It takes approximately 0.41 eV to lift an electron across the band gap of Hg0.85Mn0.15Se. Mn3Ge is a metal (E_g = 0 eV). CaMnBi2 is a metallic conductor, and has no band gap. The band gap in Lu2NiMnO6 amounts to 1.56 eV. MnSb2S4 is characterized by a band gap of 1.0 eV. Mn3P is a metallic conductor, and has no band gap.